LaBrC is a metal, with no band gap. La2PbSe4 has a band gap of 1.26 eV. LaNi3Cu2 is a metal ($E_g$ = 0 eV). Consider LaOI, which has a band gap of 4.82 eV. $E_g$(LaSF) = 2.8 eV. La2SnSe5 ($E_g$ = 1.65 eV) is a semiconductor. For La2CaB10O19, $E_g$ = 8.3 eV. LaOs4As12 is a metallic conductor, and has no band gap. LaOs4P12 has a band gap of 0 eV. It is a metal. The band gap in La2CrO6 amounts to 2.39 eV.